Take the band gap of Ce3I(SiS4)2 to be around 2.92 eV. Another example is Li2PbSiS4, with a band gap of 2.51 eV. With a band gap of 3.52 eV, Cu6Si6O18 is a wide-gap material. Al4SiO8 is an insulator. Its band gap is 7.7 eV. Ir3Si5 has a 1.2 eV band gap. Pentaniobium trisilicide is a metal, with no band gap.